The conduction band of cuprous azide lies 4.17 eV above its valence band. With a band gap of 2.26 eV, NdCuTeO is a semiconductor.